Consider C24H26N2O2S2, which has a bandgap of approximately 2.74 eV. The valence and conduction bands of C14H14N2O2 are separated by 2.5 eV. Yttrium hypocarbide (Y2C) is a metal ($E_g$ = 0 eV). The bandgap of C28H20F4N6 is about 0.81 eV.